| Material | E_g (eV) |
|---|---|
| Si₄Al₂O₂N₆ | 6.2 |
| CePtAl₃ | 0 |
| AgAlGeSe₄ | 2.02 |
| CeFe₂Al₁₀ | 0.06 |